AuIn₅Te₈
Forbidden gap: 0.77 eV

CuGa0.95In0.05Se2
Forbidden gap: 1.65 eV

Ce₂IrIn₈
Forbidden gap: 0 eV

In₂Au
Forbidden gap: 0 eV